Hg₄BiSe₂Cl₅
Forbidden gap: 2.53 eV

Hg₃Li
Forbidden gap: 0 eV

HgCr₂S₄
Forbidden gap: 1.4 eV

Hg₃Bi₂S₂Cl₈
Forbidden gap: 3.26 eV

HgIn₂S₄
Forbidden gap: 2.0 eV

Hg₅Tl₇
Forbidden gap: 0 eV